Measured properties

compound	unit cell (measured)
Ca(FeAs)2 (I4/mmm, powder)	a = 3.883 Å, c = 11.75 Å
C11H10O2 (P-1, 293 K)	9.62 Å³ per atom
SrTl (Pm-3m)	a = 4.024 Å, 32.58 Å³ per atom
Ga2P2H9NO11 (P21/c)	8.97 Å³ per atom
LaCuSe2 (P21/c, 153 K)	a = 6.814 Å, b = 7.582 Å, c = 7.205 Å
K2FeH12S2O14 (P21/c, 298 K)	10.72 Å³ per atom
SmIn2Rh (Cmcm)	a = 4.381 Å, b = 10.093 Å, c = 7.883 Å, 21.79 Å³ per atom
BaGdCuSe3 (Cmcm, 153 K)	b = 13.893 Å
Hf2CS (P63/mmc, powder, 303 K)	a = 3.37 Å
Ca3Al2Si3O12 (Ia-3d, 273 K)	a = 11.849 Å, 10.40 Å³ per atom
Cu2ZnSn0.7Si0.3Se4 (I-42m)	a = 5.663 Å
USi2Rh2 (I4/mmm)	a = 4.01 Å, c = 10.01 Å, 16.10 Å³ per atom
Hg0.96Fe0.04Se (F-43m)	a = 6.068 Å
Rb3NiO2 (P41212, powder, 303 K)	a = 6.264 Å, c = 14.742 Å
U2Pt2In (P42/mnm, tetragonal Zr3Al2-type)	a = 7.695 Å, c = 7.368 Å
Cu0.5Zn0.5SeO3 (Pnma, 295 K)	a = 5.91 Å, b = 7.537 Å, c = 5.162 Å
MnCO3 (R-3c, powder, calcite structure, 300 K)	a = 4.776 Å, c = 15.69 Å
SbI(OF4)2 (P21/c)	a = 5.72 Å, b = 9.96 Å, c = 12.56 Å
Ag3PS4 (Pmn21)	a = 7.647 Å, b = 6.858 Å, c = 6.506 Å, 21.32 Å³ per atom
Tm4CdPd (F-43m, powder)	a = 13.479 Å
In2S3 (I41/amd, powder, 80 K)	a = 7.607 Å, c = 32.301 Å
CuTeSeBr (P21/c, powder)	a = 8.155 Å, b = 4.765 Å
Li2ZrO3 (C2/c, powder)	a = 5.422 Å, b = 9.022 Å, c = 5.419 Å
DyInAu2 (Fm-3m)	a = 6.885 Å, 20.40 Å³ per atom
H5C4N3 (C2/c, 298 K)	9.58 Å³ per atom
FeS1.99974P0.00026 (Pa-3)	a = 5.417 Å
H7C6SNO2 (P21/c, 100 K)	10.06 Å³ per atom
C10H14KO17Tb (Cmc21, 293 K)	a = 16.031 Å, b = 12.505 Å, c = 8.452 Å, 9.85 Å³ per atom
Nd2Ir2O7 (Fd-3m, powder, 295 K)	a = 10.377 Å
FeH2SO5 (C2/c)	10.12 Å³ per atom
MgCr2O4 (Fd-3m, powder, cubic spinel, 300 K)	a = 8.319 Å
Sr2Mg3Cu9P7 (P-6, 296 K)	a = 9.774 Å, c = 3.928 Å